K2Ag2GeSe4
Band gap: 2.0 eV

chlorate of potash (KClO3)
Band gap: 8.0 eV

KC6
Band gap: 0 eV

K2Cd2Te3
Band gap: 1.93 eV